| Compound | Gap (eV) |
|---|---|
| ScPd2Sn | 0 |
| YPd2B2C | 0 |
| Li2Pd3B | 0 |
| ScPdSb | 0.23 |